Bi12SnO20's forbidden gap is 2.86 eV. KBe2BO3F2 possesses a forbidden gap of approximately 8.43 eV.